CeFe4P12 is a narrow-gap material whose bandgap is 0.13 eV. How wide is the bandgap in ZnSnP2 (chalcopyrite)? It's 1.66 eV. What is the bandgap of AgZnPS4? It is approximately 2.76 eV. What is the bandgap of LaNiPO? It has none, as it is a metal. The bandgap in osmium tetraphosphide (OsP4) amounts to 0.4 eV. How wide is the bandgap in Cs2InP2S7? It's around 3.24 eV. The valence and conduction bands of FeSi4P4 are separated by around 1.18 eV. SrP2 is characterized by a bandgap of 1.3 eV. Going from LaZnPO to aluminum monophosphide, the bandgap rises from 1.5 eV to 2.45 eV.